NaIn5S8 is characterized by a bandgap of about 2.4 eV.

Cu3Cd2In3S8 is a semiconductor. Its bandgap is 1.43 eV.